Another example is Lu₃Al₅O₁₂, with a band gap of around 7.0 eV. LuOs₃B₂ is metallic, so its band gap is 0 eV. Lu0.5Tm0.5VO4 has a wider band gap (3.66 eV) than Lu₂NiMnO₆ (1.56 eV).